Ytterbium sesquisulfide (Yb2S3) is characterized by a band gap of 2.38 eV. Cu3GdS3 is characterized by a band gap of around 1.62 eV. For PbSnS3, $E_g$ = 1.05 eV. The band gap of UPS is 0 eV, as it is metallic.